For RbPb₂Cl₂Br₃, $E_g$ = 3.62 eV.

The conduction band of PbBiO₂Cl lies 2.55 eV above its valence band.

The band gap of PbTe0.65Se0.35 (0.3 eV) is narrower than that of Pb₅S₂I₆ (1.8 eV).